Researchers measured Ge2Sb2Te5 (P-3m1, film, hexagonal, optical measurement) and found that its band gap is 0.5 eV.
Researchers measured GeS (Pnma, nanostructure, layered orthorhombic, polarised optical absorption, 300 K) and found that its band gap is 1.58 eV.
When PbSeO4 (P21/c, powder, diffuse reflectance) is measured, the band gap is 4.3 eV.
When BaGa2GeS6 (R3) is measured, the band gap is 3.23 eV.
When BaCoSO (Cmcm, optical conductivity from reflectance (Kramers-Kronig), 295 K) is measured, the band gap is 1.3 eV.
When LiGaO2 (Pna21, film, optical transmittance) is measured, the band gap is 5.5 eV.
Researchers measured Al0.32Ga1.68O3 (C2/m, film, XPS) and found that its band gap is 5.15 eV.
Researchers measured MgSiN2 (Pna21, film, optical transmittance) and found that its band gap is 5.77 eV.
Researchers measured CuGaSSe (I-42d, experimental value quoted from Samanta) and found that its band gap is 2.08 eV.
Researchers measured Sn0.971Cu0.029S2 (P-3m1, film, optical absorption) and found that its band gap is 1.8 eV.
Researchers measured Cu2ZnGeS4 (I-4, optical transmission, 300 K) and found that its band gap is 2.07 eV.
When CuIn5S8 (Fd-3m, intrinsic resistivity and Hall effect, 0 K) is measured, the band gap is 1.35 eV.
When BaTiS3 (P63/mmc, lowest absorption edge in polarised infrared transmission) is measured, the band gap is 0.35 eV.
When Cs2AgBiBr6 (Fm-3m, film, cubic double perovskite, optical absorption spectroscopy, 295 K) is measured, the band gap is 1.9 eV.
When Hg2TeBr3 (P21/c, optical absorption edge) is measured, the band gap is 2.03 eV.
When Cu3TaSe4 (P-43m) is measured, the band gap is 2.35 eV.
When Ga0.997B0.003Se (P-6m2, optical absorption, 295 K) is measured, the band gap is 1.96 eV.
When SrB6 (Pm-3m, surface, cubic hexaboride (CaB6 type), ARPES, 20 K) is measured, the band gap is 1.0 eV.
When Al0.66Ga0.34N (F-43m, film, spectroscopic ellipsometry) is measured, the band gap is 4.86 eV.
When SrScCuS3 (Cmcm, powder, diffuse reflectance) is measured, the band gap is 2.24 eV.
When CeCd3P3 (P63/mmc, powder, hexagonal ScAl3C3-type, diffuse reflectance) is measured, the band gap is 0.75 eV.
Researchers measured CuSbPbS1.5Se1.5 (Pmn21, diffuse reflectance spectroscopy) and found that its band gap is 1.06 eV.
Researchers measured Fe2O3 (R-3c, film, hematite (alpha), UV-vis absorption) and found that its band gap is 2.12 eV.
When NiO (Fm-3m, film, optical transmission) is measured, the band gap is 3.76 eV.